Zr3Bi has no band gap: it is a metal. ZrRuAs has no band gap: it is a metal. Zirconium titanate has a wider band gap (3.65 eV) than zirconium diiodide (0.1 eV).